formula, source, Debye temperature [K]
"Ag2HgI4 (I-4, elastic)", experimental, 82
"Pb0.9Sn0.1Se0.9Te0.1 (Fm-3m, elastic)", experimental, 191.1